Bandgap
- sodium tetrathiovanadate (Na3VS4): 2.1 eV
- trilithium vanadate (Li3VO4): 3.87 eV
- VH0.5: 0 eV
- V0.3333TiS2: 0 eV
- distrontium divanadate: 2.97 eV
- V3Ge: 0 eV
- NaV2O5: 0.9 eV
- potassium vanadium trioxide: 3.1 eV
- LiMgP0.83V0.17O4: 3.9 eV
- Ti0.9688V0.0312O2: 3.22 eV